It takes 2.49 eV to lift an electron across the band gap of Cs3Bi1.34Sb0.66Br9.

CsMgCl3 is an insulator. Its band gap is 8.5 eV.

The band gap in Cs2BiAgBr6 amounts to approximately 2.19 eV.

The conduction band of CsTi0.5W1.5O6 lies about 3.5 eV above its valence band.